[experimental] In2O3 (Ia-3, film, 300 K): Room-temperature ferromagnetic saturation moment divided by the number of Co atoms, in an oxygen-deficient In2O3 film with 1.6% of In replaced by Co. It is not the Co ion's local moment: the authors find the Co2+ ions paramagnetic and assign this moment to electrons in oxygen-vacancy donor states: value = 0.83 muB per Co
[experimental] CoS2 (Pa-3, film, 10 K): Saturation moment per Co (±0.05) at 10 K, field in plane, of a (001)-textured CoS2 thin film made by sulfurizing 10 nm of Co metal (the source also calls the sulfide 10 nm thick, but reports no measurement of its thickness): value = 0.95 muB per Co